Band gap
- CsSnCl0.3Br2.7: 1.87 eV
- Ce3Br(SiS4)2: 2.82 eV
- rubidium bromide: 7.4 eV
- Cs2SnGeBr6: 1.9 eV